CuPS3
Energy gap: 2.2 eV

CdAg2(PS3)2
Energy gap: 2.49 eV